SrBiClO₂ exhibits an energy gap of 3.5 eV.

It takes 3.7 eV to lift an electron across the energy gap of InOOH.